Table 6. Bandgap of some solids
Material	$E_g$ (eV)
KEuPSe₄	1.88
Eu₃Ag₂Ge₂Se₈	2.0
Cu₂EuGeS₄	2.32
EuCu₂SiS₄	2.36
Eu₃S₄	1.7
EuV₂BiO₈	2.64
EuAu₅	0
CsEuCl₃	2.91
EuZrS₃	1.09
Eu(MgBi)₂	0.3